Pb0.975Na0.025Se0.5S0.25Te0.25
Gap: 0.28 eV

Cs₂NaYI₆
Gap: 3.65 eV

NaF
Gap: 11.5 eV

NaHfCuSe₃
Gap: 1.3 eV